Measured properties

- Al2SiO5 (P-1): Approximate pressure above which Al2SiO5 becomes monoclinic kyanite III at temperatures over 2300-2500 K; it forms from the intermediate triclinic kyanite II, which replaces ordinary P-1 kyanite near 14 GPa: value (measured) 17 GPa
- CaSi2 (R-3m, 295 K): Pressure above which rhombohedral (R-3m) CaSi2 is found in the trigonal P-3m1 structure on compression at room temperature (the trigonal phase is seen from 9 to 16 GPa): value (measured) 9 GPa
- Bi2S3 (Pnma): Zero-pressure bulk modulus K0 = -V dP/dV of Bi2S3 from a third-order Birch-Murnaghan fit of cell volume against hydrostatic pressure over 0-10 GPa (V0 = 498.4 A^3, K' = 6.4); positive means the cell shrinks under pressure: value (measured) 36.6 GPa
- MoSe2 (R3m, powder): Bulk modulus of MoSe2 in the trigonal prismatic 2H phase (P63/mmc) at zero pressure, from a third-order Birch-Murnaghan fit to about 60 GPa with B' = 5.6; the 2H phase's own value, not a difference from the R3m phase: value (measured) 62 GPa
- TiO2 (P21/c, powder): Pressure at which the baddeleyite-type (P21/c) phase starts to form from the alpha-PbO2-type phase on room-temperature compression, with half of the Ti in TiO2 replaced by Hf (cation-disordered HfTiO4); the change is complete at 8.4 GPa: value (measured) 2.7 GPa
- CeRh2Si2 (I4/mmm): antiferromagnet to correlated paramagnet at zero field, low temperature: value (measured) 1 GPa
- CrSBr (Pmmn): Critical pressure of the first structural phase transition out of the ambient Pmmn phase on compression, seen as changes in the Raman and infrared phonons (proposed pathway Pmmn to P21/m to P2/m): value (measured) 7.6 GPa
- Na2S (Fm-3m, powder, 295 K): Hydrostatic-type compression in a diamond anvil cell (not biaxial strain): approximate pressure at which cubic antifluorite Na2S transforms to the orthorhombic anticotunnite (PbCl2-type, Pnma) structure at room temperature: value (measured) 7 GPa
- YGa (Cmcm): Applied pressure (all-round compression, not uniaxial stress) at which orthorhombic CrB-type YGa begins a reversible transition to a tetragonal structure; approximate, and both phases coexist up to about 33 GPa: value (measured) 8.8 GPa
- Sn (I41/amd, powder): Pressure at which the body-centred orthorhombic (Immm) structure of tin appears on compression at room temperature, formed from the I4/mmm phase that follows β-tin, with no distinct volume jump: value (measured) 31.8 GPa
- Rb2S (Fm-3m, powder): Upper limit on the pressure at which cubic antifluorite Rb2S transforms to the anticotunnite structure (Pnma) on compression at room temperature; the transition lies somewhere between 1 bar and this pressure: value (measured) 0.7 GPa
- Gd (P63/mmc, hcp to Sm type): hcp to Sm-type: value (measured) 1.5 GPa
- PbSe (Fm-3m, 70 K): Pressure at which rock-salt PbSe undergoes its first structural phase transition on compression at 70 K, seen as a sharp drop in infrared absorbance: value (measured) 4.5 GPa
- Fe2O3 (R-3c): Lowest pressure at which Cmcm post-perovskite Fe2O3 was seen to survive on decompression at room temperature; at lower pressures it reverts to R-3c hematite (a limit of metastability, not an equilibrium boundary): value (measured) 26 GPa
- In2O3 (R-3c, powder): Approximate pressure above which Pbcn Rh2O3(II)-type In2O3 is found as the post-corundum phase after laser heating; it converts to R-3c on decompression at room temperature (an onset pressure, not a reversed R-3c/Pbcn boundary): value (measured) 7 GPa
- CaF2 (Fm-3m, powder): Zero-pressure isothermal bulk modulus of cotunnite-type (Pnma) CaF2, ±5 GPa, extrapolated from high-pressure volumes with K' fixed at 4.7; slightly below the 82 GPa quoted for the fluorite phase: value (measured) 74 GPa